Table 4. Bandgap of some solids
Material	E_g (eV)
LaAl2Ge2	0
Al5C3N	2.2
AlOs	0
Al2Te3	2.5
Mn3AlN	0
Al6Re	0